For Cs2SnCl2.68Br3.32, E_g = 3.55 eV.

CrBr₃ is a semiconductor. Its band gap is 1.48 eV.

Cs₂Au₂Br₆ has a 1.6 eV band gap.

E_g(BiSeBr) = 1.5 eV.

It takes approximately 2.26 eV to lift an electron across the band gap of Pb3.0SBr1.2I2.8.

MgBr₂ (E_g = 8.2 eV) is an insulator.

KBiFe₂O₅ possesses a band gap of 1.6 eV.

The band gap of GdFe₂BiO₆ (1.8 eV) is narrower than that of BiOIO₃ (3.2 eV).

Bi₆Tl₃ is a metal (E_g = 0 eV).